Bi2Te2.1Se0.9
Forbidden gap: 0.33 eV

Bi₂Ga₄O₉
Forbidden gap: 2.75 eV

Bi₃In₅
Forbidden gap: 0 eV

Cs3Sb0.26Bi1.74Cl9
Forbidden gap: 2.95 eV